Reported measurements

## NaAlSi (P4/nmm, powder, 295 K): Fractional coordinate z of Na (site 2c, Al plane at z = 0) at 0.25 GPa and room temperature (absolute value; lowest point of a compression run)
Measured results
value: 0.63275 1

## SiC (F-43m, film, 295 K): longitudinal gauge factor along [100] (relative change of resistance per unit of tensile strain parallel to the current) of a p-type single-crystal 3C-SiC film on Si(100), at room temperature
Measured results
value: 5.8 1

## Fe (Im-3m): Pressure derivative of the bulk modulus of bcc iron at zero pressure, K0' = dK/dP (positive means stiffening under compression), from a Vinet fit to measured volume against pressure with V0 = 11.76 A3 per atom and K0 = 167 GPa
Measured results
value: 4.8 1

## Li2O2 (P63/mmc, powder, 295 K): Pressure derivative of the bulk modulus, dB/dP, of P63/mmc Li2O2, from a third-order Birch-Murnaghan fit up to 57 GPa at room temperature with B0 = 94.77 GPa (no pressure medium, so not strictly hydrostatic); positive means it stiffens under compression
Measured results
value: 3.41 1

## CdSiP2 (I-42d, along c, 77 K): EPR g factor (absolute value, not a shift), magnetic field along c, of the one unpaired spin on an isolated neutral Cu acceptor replacing Cd in CdSiP2; trace Cu, at 77 K
Measured results
value: 2.062 1

## GaAs (P63mc, nanostructure): Mode Grüneisen parameter (B0/ω)(dω/dP) of the LO phonon (near 291 cm-1) of wurtzite GaAs at ambient pressure and room temperature, with 532 nm excitation and the zinc-blende B0 = 74.66 GPa; positive means the mode stiffens under hydrostatic pressure; printed as 1.1(6)
Measured results
value: 1.1 1

## ZnGeP2 (I-42d, film): Tetragonal axial ratio c/a of partly Zn/Ge-disordered ZnGeP2 with measured long-range order parameter S = 0.51 (S = 1 fully ordered chalcopyrite, c/a about 1.96; S = 0 random cations, c/a = 2)
Measured results
value: 1.963 1

## TbAl2 (Fd-3m): Effective magnetic percolation limit of TbAl2 diluted with Y: the Tb fraction x in TbxY1-xAl2 (84% of the Tb replaced by Y) at which the measured paramagnetic to quasi-ferromagnetic transition line extrapolates to zero temperature
Measured results
value: 0.16 1

## Zn0.86Be0.14Te (F-43m, zincblende): B0' at 0 GPa, Birch-Murnaghan fit
Measured results
value: 4.05 1

## LaTiO3 (Pm-3m, film): Poisson ratio e_zz/(e_zz - 2 e_xx) from the out-of-plane expansion e_zz of a 4 nm (001) LaTiO3 film under biaxial compression e_xx = -1.70% (less strained films, with c/a below 1.03, give about 0.4 or more)
Measured results
value: 0.33 1

## AlCuS2 (I-42d, in the basal plane): EPR g factor of the paramagnetic moment of a dilute Ti3+ (3d1, spin 1/2) dopant in CuAlS2, with the field perpendicular to the tetragonal axis (absolute value, not a shift; the free electron has 2.0023; Ti amount not stated)
Measured results
value: 1.9784 1

## BaFe2As2 (I4/mmm, powder, tetragonal ThCr2Si2-type, 300 K): B0', tetragonal phase, fit 0-20 GPa
Measured results
value: 3.9 1

## MgSiO3 (Pnma, powder, orthorhombic perovskite, 300 K): K0', pressure derivative of bulk modulus
Measured results
value: 3.69 1

## NaF (Fm-3m, powder, 300 K): Pressure derivative dK/dP of the isothermal bulk modulus of rock-salt NaF at zero pressure and room temperature (positive: stiffens under pressure); Birch-Murnaghan P-V-T fit with K0 = 46 GPa
Measured results
value: 4.5 1

## Os (P63/mmc, powder, 300 K): Pressure derivative of the isothermal bulk modulus dK/dP at zero pressure, from a third-order Birch-Murnaghan fit (K0 = 411 GPa) to hydrostatic compression up to 75 GPa at 300 K; positive means stiffening under pressure
Measured results
value: 4 1

## P (R-3m, 298 K): Pressure derivative of the bulk modulus, B' = dB/dP (positive means stiffening), of A7 phosphorus, from a Vinet fit to its volume under hydrostatic pressures of about 5 to 10 GPa at room temperature with B0 = 68 GPa
Measured results
value: 1.9 1